Experimental results

CeAu2Ge2 (I4/mmm, ThCr2Si2-type tetragonal) by measurement -> magnetic order antiferromagnetic
CrCl3 (R-3, rhombohedral low-temperature phase) by measurement -> magnetic order antiferromagnetic